The band gap of Ge3Bi2Te6 (0.24 eV) is narrower than that of HfS1.81Te0.19 (0.88 eV).

CoTeO4 is a semiconductor whose band gap is 2.42 eV.

Tl2SnTe5 is known to have a band gap of 0.25 eV.

Another example is Li2SnTeO6, with a band gap of 4.0 eV.

The band gap in GeTe amounts to 0.7 eV.

For Hg2GeTe4, the band gap is 0.4 eV.

Take the band gap of ZnSe0.5Te0.5 to be 2.3 eV.

Cu0.2Ag0.8InTe2 is a semiconductor. Its band gap is 0.93 eV.

It takes around 1.2 eV to lift an electron across the band gap of Ga2Se0.6Te2.4.